Band gap
- Cu3TaSe4: 2.35 eV
- GaS0.37Se0.63: 2.24 eV
- Zn0.97Cd0.03Se: 2.66 eV
- BiCuSeO: 0.8 eV
- Ag2In2GeSe6: 1.55 eV
- PdSSe: 0.65 eV